HfS0.51Se1.49
Bandgap: 1.35 eV

HfS1.2Se0.8
Bandgap: 1.66 eV

Hf₃Fe(CuS₄)₂
Bandgap: 0.22 eV

BaHf0.331Zr0.669S3
Bandgap: 1.88 eV